Experimental results

Researchers measured NiAsS (P213) and found that its unit cell is a = 5.681 Å, 15.28 Å³ per atom. When SiH3I (P21/c) is measured, the unit cell is 19.59 Å³ per atom. When Na2RuO4 (P21/c, 293 K) is measured, the unit cell is 12.77 Å³ per atom. When C18H12O4S4 (P-1, 170 K) is measured, the unit cell is a = 6.066 Å, b = 7.253 Å, c = 10.814 Å. Researchers measured USeO5 (P21/m) and found that its unit cell is 15.22 Å³ per atom. Researchers measured Cd5Mo2P8O28 (C2/c) and found that its unit cell is 12.40 Å³ per atom. When C9H5F2 (P-1, 296 K) is measured, the unit cell is 10.46 Å³ per atom. When Pr2Ga (Pnma) is measured, the unit cell is a = 6.69 Å, b = 5.188 Å, c = 9.714 Å, 28.10 Å³ per atom. When CsAu (Pm-3m) is measured, the unit cell is a = 4.262 Å. Researchers measured PbO (Pbcm) and found that its unit cell is c = 4.743 Å. When CdH4C3SN3Cl (Pbcn, 296 K) is measured, the unit cell is a = 10.813 Å, b = 7.611 Å, c = 17.77 Å, 14.06 Å³ per atom. Researchers measured Mg3Si4H2O12 (P-1) and found that its unit cell is 10.80 Å³ per atom. Researchers measured BaSnHg (P63/mmc) and found that its unit cell is a = 4.862 Å, c = 9.721 Å, 33.17 Å³ per atom. When KSnAs (P63mc, powder, 298 K) is measured, the unit cell is a = 4.1 Å, c = 12.824 Å. Researchers measured K4Nb6O17 (Pna21, orthorhombic, P21nb setting) and found that its unit cell is a = 7.816 Å, b = 33.12 Å, c = 6.48 Å. Researchers measured CsCu2Cl3 (Cmcm) and found that its unit cell is a = 9.498 Å, b = 11.887 Å, c = 5.594 Å, 26.32 Å³ per atom. When Cu4Bi7S12 (C2/m) is measured, the unit cell is 22.27 Å³ per atom. Researchers measured BH4C6BrO2 (C2/c, 120 K) and found that its unit cell is 12.09 Å³ per atom. When Ba3Al3As5 (R-3c, 200 K) is measured, the unit cell is a = 14.973 Å, c = 29.689 Å, 29.11 Å³ per atom. When K2CuPbN6O12 (Fm-3) is measured, the unit cell is a = 10.672 Å, 13.81 Å³ per atom. Researchers measured Mg0.9Cu0.1Ti2O5 (Cmcm) and found that its unit cell is a = 3.745 Å, b = 9.75 Å, c = 9.994 Å. Researchers measured Ti0.64Hf0.36NiSn (F-43m) and found that its unit cell is a = 5.995 Å. Researchers measured BaYb2Si3O10 (P21/m) and found that its unit cell is 13.26 Å³ per atom. When EuH12Br3O6 (P2/c, 293 K) is measured, the unit cell is 12.55 Å³ per atom.